Li2SrTa2O7 has a band gap of 3.9 eV.

The band gap of LiGa2Rh is 0 eV, as it is metallic.

Lithium iodide is characterized by a band gap of about 6.1 eV.

With a band gap of 2.08 eV, Li3Ge3Se6 is a semiconductor.